Some typical values of the band-gap energy are 2.67 eV for PbSbO₂Br, 2.17 eV for K₂TeBr₆, 0.6 eV for Te₂Br, 2.26 eV for CsSnCl1.5Br1.5, 7.6 eV for LiBr and 2.53 eV for TlPb₂Br₃I₂.